Laboratory data

Experiment gives GaAs0.38Sb0.62 (F-43m, photoluminescence peak, 77 K) a band gap of 0.8 eV.
Experiment gives BaCu2GeSe4 (P3121, film, Elliott fit to the absorption edge derived from quantum efficiency, 295 K) a band gap of 2.0 eV.
Experiment gives MgTi2(PO5)2 (P21/c, powder, diffuse reflectance) a band gap of 3.4 eV.
Experiment gives MoO3 (Pnma, powder, diffuse reflectance) a band gap of 2.8 eV.
Experiment gives ZnO (P63mc) a band gap of 3.4 eV.
Experiments find that Cu1.93Zn0.98Si1.03Se4 (Pc, diffuse reflectance) has a band gap of 2.2 eV.
Experiment gives Rb6(PS5)(P2S10) (P21/c, diffuse reflectance, 298 K) a band gap of 2.3 eV.
Experiments find that HgBr2 (Cmc21) has a band gap of 3.3 eV.
Experiment gives ZnCu2SiS4 (Pmn21, polarized absorption and surface photovoltage, in the basal plane) a band gap of 3.0 eV.
Experiments find that Ga2O3 (C2/m, nanostructure, beta (monoclinic), UV-vis diffuse reflectance) has a band gap of 4.3 eV.
Experiments find that SnS0.57Se0.43 (Pnma, diffuse reflectance) has a band gap of 1.1 eV.
Experiment gives C (Fd-3m, diamond) a band gap of 5.5 eV.